- TiAl2O5 (Cmcm, powder): Wavelength of the spin-allowed d-d absorption band 3A2(F) to 3T1(F) of octahedral Ni2+ in Al2TiO5 (Al2-2xNixTi1+xO5, x = 0.1 to 0.4; Ni2+ plus Ti4+ replace two Al). It is a transition within the dopant ion, below the host's absorption edge: value (experimental) 717 nm
- LiNbO3 (R3c): Wavelength of the UV absorption edge (where absorption reaches 20 cm-1) of near-stoichiometric LiTaO3 (all Nb replaced by Ta): value (experimental) 263.5 nm
- RbMgF3 (P63/mmc): Wavelength of the longer-wavelength of two orientation-dependent optical absorption bands tentatively assigned to F centres (fluorine vacancies holding one electron) in irradiated RbMgF3; the fluorine site is not specified: value (experimental) 325 nm
- TaGaO4 (P2/c, powder): Wavelength of the Cr3+ d-d emission peak, below the host gap, in GaTaO4 with 0.06 Cr per formula unit (Cr mainly on the Ga site rather than the Ta site): value (experimental) 838.44 nm
- CrSb (P63/mmc, film, 30 nm): Lattice period along [11-20] (2d110) of an epitaxial CrSb(-1100) film compressed along [11-20] by 1.0% relative to a regular hexagon; bulk value 0.4103 nm. The substrate also holds the in-plane c axis, which is stretched, so the load is biaxial rather than a pure uniaxial stress: value (experimental) 0.4036 nm
- NaF (Fm-3m, 295 K): Peak wavelength of the ultraviolet absorption band inside the gap of mercury-doped NaF assigned to neutral Hg0 atoms, at room temperature: value (experimental) 259 nm
- FeCo2Si (Fm-3m, film, (110) face): Total magnetically dead thickness of epitaxial Co2FeSi(110) films on sapphire at room temperature, from the fall of the moment with decreasing thickness (marked below 10 nm); a positive value is the thickness of film whose moment is lost, both interfaces and a thermal size effect together: value (experimental) 0.8 nm
- LiNbO3 (R3c): Wavelength of the lower-energy of two absorption peaks inside the band gap of Ru-doped congruent LiNbO3 (up to about 0.2 mol% Ru; approximate position): value (experimental) 530 nm
- LaH2 (Fm-3m, film, (111) face): Out-of-plane (111) lattice spacing of capped epitaxial lanthanum dihydride films on CaF2, which stays almost constant at about this bulk-like value as the thickness falls from 123 to 55 nm (the spacing itself, not a change; it is markedly larger at 42 nm): value (experimental) 0.326 nm
- YVO4 (I41/amd): Approximate wavelength of the Cr5+ internal d-d absorption band 2A1 -> 2B2, which lies within the band gap, in YVO4 doped with 1.0-1.5 at.% Cr (co-doped with 3 at.% Yb): value (experimental) 1100 nm
- Al2SiO5 (Pnma): Approximate wavelength of the higher-energy visible absorption band that dilute Cr3+ (no more than 0.3 wt% Cr2O3) adds to natural sillimanite. It is a transition within the Cr3+ ion, not a band edge, and resembles that of six-coordinated Cr3+, so it points to Cr on the octahedral Al site rather than on the Si site: value (experimental) 423 nm
- BaLiF3 (Pm-3m): Peak wavelength of the weak Co2+ d-d absorption band (16,667 cm-1) from the high-spin 4T1(F) ground state up to 4A2(F), in BaLiF3 with 0.44 mol% Co presumed on the Li site: value (experimental) 600 nm
- HgSe (F-43m, nanostructure): Wavelength of the lowest exciton absorption peak of ligand-capped colloidal HgSe nanoplatelets 3 monolayers thick; confinement across the thickness puts it in the near infrared (a shorter wavelength means a wider optical gap): value (experimental) 766 nm
- YVO4 (I41/amd, 295 K): Centre wavelength of the broad sub-gap absorption band (380 to 880 nm) that Ce on the Y site adds to YVO4 at room temperature, for nominal Ce fractions of 0.005 to 0.05. It grows with Ce content and is absent in the undoped crystal; the host's own absorption lies below 350 nm: value (experimental) 460 nm
- CaF2 (Fm-3m): Peak wavelength of the optical absorption band that the F centre (a fluorine vacancy holding one electron) adds inside the band gap; a transition of the defect, not the host gap: value (experimental) 375 nm
- MoN (P-6m2, film): Lattice constant a of P63mc MoN (δ3), whose cell is doubled along a and c relative to WC-type MoN (δ1, with nitrogen stacking faults), which has a = 0.2868 nm in the same study: value (experimental) 0.57356 nm